Ca3Ir4Ge4 is a metal, with no forbidden gap. The forbidden gap in calcium fluoride amounts to 12.0 eV. CASN has a forbidden gap of approximately 4.91 eV. Potassium calcium fluoride exhibits a forbidden gap of approximately 10.86 eV. $E_g$(Ca2FeClO3) = 2.19 eV. Monocalcium ferrite is a semiconductor whose forbidden gap is 1.9 eV.